CeIrGe3 has no band gap: it is a metal.

With a band gap of about 2.15 eV, CaCe2S4 is a semiconductor.

CeBe13 is a metal ($E_g$ = 0 eV).

Ce3Al11 is a metallic conductor, and has no band gap.

CeIr3 is a metal ($E_g$ = 0 eV).

CePd2Al3 is metallic, so its band gap is 0 eV.